Experimental results

formula	unit cell (experimental)
Y2(CuNi)5 (P6/mmm)	a = 4.94 Å, c = 4.003 Å
CrP3O9 (P21/c)	14.56 Å³ per atom
SrNi12B6 (R-3m)	a = 9.59 Å
SnO2 (P42/mnm)	a = 4.737 Å, c = 3.185 Å, 11.91 Å³ per atom